The accepted value for the band gap of CaLa2Ti3O10 is around 3.4 eV. LaRu2As2 is a metal, with no band gap. The band gap of KLaTiO4 is 4.09 eV. LaPt3P is a metal, with no band gap. Ba3LaNb3O12 has a 4.07 eV band gap. La3Se4Cl is a semiconductor with a band gap of 1.75 eV.